Chromium arsenide is metallic, so its energy gap is 0 eV. The energy gap is 3.28 eV in erbium orthochromite (ErCrO₃), against 0.4 eV in chromium silicon telluride (CrSiTe₃). Consider chromic bromide (CrBr₃), which has an energy gap of 1.48 eV. Another example is chromium antimony trisulfide (CrSbS₃), with an energy gap of about 0.9 eV. CeCrGe₃ is a metal, with no energy gap. Cobalt chromite (CoCr₂O₄) possesses an energy gap of 2.5 eV. What is the energy gap of chromium monosilicide (CrSi)? It has none, as it is a metal. Chromium thiobromide is characterized by an energy gap of around 1.5 eV. The energy gap of BaCr₂As₂ is 0 eV, as it is metallic.